As measured, CaH2CClO3 (C2/m, 297 K) is found to have a unit cell of b = 7.38 Å. As measured, PbSe (Fm-3m, powder, rock salt, 300 K) is found to have a unit cell of a = 6.13 Å. Sm4CdPd (F-43m, powder) was studied experimentally, and its unit cell equals a = 13.97 Å. As measured, Ba3Ta2NiO9 (P-3m1) is found to have a unit cell of a = 5.76 Å, c = 7.07 Å, 13.5 Å³ per atom.